Measured properties

composition, source, unit cell
AgTbMo2O8 (I-4), experimental, "a = 5.24 Å, c = 11.48 Å"
"Ce2Sb (I4/mmm, 293 K)", experimental, "a = 4.54 Å, c = 17.86 Å, 30.7 Å³ per atom"
"PuP2H2CO6 (C2/m, 100 K)", experimental, 12.0 Å³ per atom
"RbCdGeAs2 (P-1, 173 K)", experimental, "a = 8.27 Å, b = 8.45 Å, c = 8.73 Å"